- Ba2CuWO6 (I4/m, by muon spin rotation, on a powder): Néel temperature (experimental) 28 K
- NaCoF3 (Pnma): Néel temperature (experimental) 74 K
- PrCuSb2 (P4/nmm, by heat capacity and magnetic susceptibility, on a single crystal): Néel temperature (experimental) 5.2 K
- Ba2MnS3 (Pnma, the upper of two magnetic transitions, from susceptibility and heat capacity, on a single crystal): Néel temperature (experimental) 21.1 K